PbSbO2Br's forbidden gap is 2.67 eV.

Consider KCeSiS4, which has a forbidden gap of around 2.68 eV.

Cu1.85Zn0.66Cd0.44SnS4.1 has a 1.41 eV forbidden gap.

Sr2GaO3CuS exhibits a forbidden gap of 2.43 eV.